| Material | Band gap (eV) |
|---|---|
| LaPt₂ | 0 |
| GdPt₃Si | 0 |